Band gap
- C24H26N2O2S2: 2.74 eV
- C16H24Cl4CuN2: 2.53 eV
- CdHgC4(SN)4: 3.27 eV
- ScC: 0 eV
- Nb2GeC: 0 eV
- GdRh3C: 0 eV
- C14H8S2: 3.25 eV
- Rb2PdC2: 2.77 eV
- SiC (α): 3.0 eV
- MnCN2: 3.4 eV